Values from experiment

- In2O3 (Ia-3, powder, 1273 K): Equilibrium solubility limit of SnO2 in In2O3 at 1000 °C; it rises with temperature: value (measured) 1.3 mol% SnO2